The band gap is 5.4 eV for Tm2O3, 2.14 eV for Pb3O4, 2.27 eV for Ta0.5Hf0.5N0.5O1.5 and 4.1 eV for TaO2F.